HgMg2 is a metallic conductor, and has no gap.

The gap in lithium magnesium nitride amounts to around 3.3 eV.

Mg(ScS2)2 is characterized by a gap of 3.0 eV.

Dimagnesium germanide exhibits a gap of 0.54 eV.

Eg(Mg2YVO6) = 2.9 eV.

Mg2SnS4 has a gap of 2.05 eV.